| Crystal | Eg (eV) |
|---|---|
| Ag₆PS₅Br | 1.95 |
| CdSnP₂ | 1.17 |
| Yb₂Ni₁₂P₇ | 0 |
| CaPt₃P | 0 |